$E_g$(Mg2Ge0.6Si0.4) = 0.75 eV. ZnSiAs2 is known to have an energy gap of 1.7 eV. The energy gap of SiSbTe3 is around 0.6 eV. The energy gap of ReSi1.75 (0.15 eV) is narrower than that of TiSiRu2 (0.24 eV). For Si4P4Ru, $E_g$ = 1.9 eV.